Ga0.90In0.10Se
Forbidden gap: 1.92 eV

CuGaS0.5Se1.5
Forbidden gap: 1.87 eV

Gd4Ti(SeO)4
Forbidden gap: 0.38 eV

copper antimony diselenide (CuSbSe2)
Forbidden gap: 1.1 eV

TlInGe2Se6
Forbidden gap: 2.38 eV

Li2MgSnSe4
Forbidden gap: 2.62 eV